| Crystal | E_g (eV) |
|---|---|
| Ti₇₅Nb₂₅ | 0 |
| Ti₃GaO | 0 |